Ca₂CdTeO₆ is characterized by a band gap of about 3.9 eV.

CaAuIn₂ is a metallic conductor, and has no band gap.

It takes around 3.94 eV to lift an electron across the band gap of Ca₃Ti₂O₇.

The valence and conduction bands of CaMnO₃ are separated by 1.55 eV.

Eg(LiCaAlF₆) = 12.65 eV.

Ca₃Cu₂O₄Cl₂ has a band gap of 1.4 eV.